## InN (P63mc, film, wurtzite, 300 K): E2(low), zone centre, linear coefficient
Experimental results
value: -0.35 cm-1/GPa

## WS2 (P63/mmc, nanostructure, 300 K): Linear pressure coefficient up to 20 GPa of the out-of-plane infrared A2u mode (438.3 cm-1 at ambient pressure), measured on multiwall WS2 nanotubes rather than a flat crystal; positive means the mode hardens with pressure; uncertainty 0.03 cm-1/GPa
Experimental results
value: 1.44 cm-1/GPa

## BaMoO4 (I41/a, powder): Pressure coefficient dω/dP of the ν3 (Bg) MoO4 stretching Raman mode at 839 cm-1 in scheelite BaMoO4, under hydrostatic pressure up to about 6 GPa; positive means it stiffens on compression
Experimental results
value: 2.87 cm-1/GPa

## CaZnF4 (I41/a, scheelite): Eg 248 cm-1, slope over 0-1.5 GPa
Experimental results
value: 6.67 cm-1/GPa

## MgTiO3 (R-3, powder): Pressure slope of the Eg Raman mode at 397 cm-1 (O-Ti-O bend); the frequency rises on compression, linear fit to 31 GPa at room temperature
Experimental results
value: 2.957 cm-1/GPa

## MgGeO3 (R-3, powder): Linear pressure slope of the Ag GeO6-translation Raman mode at 330 cm-1 in ilmenite-type MgGeO3, at room temperature in runs up to 22.4 GPa (positive: frequency rises with pressure)
Experimental results
value: 1.208 cm-1/GPa

## Al2O3 (R-3c): Pressure slope of the Eg Raman mode at 430.2 cm-1 in sapphire, up to 1 GPa; positive means the frequency rises under hydrostatic compression
Experimental results
value: 2.95 cm-1/GPa

## TiO2 (P42/mnm, doped, rutile, 10 K): splitting of the O-H stretch of interstitial H+ between sites 1 and 2 per uniaxial stress along [100]
Experimental results
value: 53 cm-1/GPa